CuWO₄
Energy gap: 2.3 eV

LaCoPO
Energy gap: 0 eV